CuIn2Se3.5's band gap is approximately 1.22 eV. Ba3Sc1.5In0.5O5Cu2S2 exhibits a band gap of 2.8 eV. CuGa0.75In0.25Se2 possesses a band gap of about 1.46 eV. Ni3CuN is a metallic conductor, and has no band gap.